Eg(IrSe2) = 1.0 eV.

Ir4Sc5Si10 has a bandgap of 0 eV. It is a metal.

UIr2Si2 is a metal, with no bandgap.

IrS2 is a semiconductor. Its bandgap is approximately 0.9 eV.

NpIr2 is a metal (Eg = 0 eV).

The bandgap of Ir2Ga9 is 0 eV, as it is metallic.

What is the bandgap of IrOsY? It has none, as it is a metal.

IrSiY has a bandgap of 0 eV. It is a metal.

Nb0.6Ir0.4 is a metal, with no bandgap.

GeIrTi is metallic, so its bandgap is 0 eV.